The bandgap in elemental silicon amounts to 1.12 eV.

What is the bandgap of LaNi₉Si₄? It has none, as it is a metal.